Rb2TiCu2S4 is a semiconductor whose band gap is approximately 2.19 eV. Potassium iron disulfide (KFeS2) is characterized by a band gap of around 0.35 eV. Zr2SC is a metallic conductor, and has no band gap. The band gap of SrZnSnS4 is approximately 2.83 eV.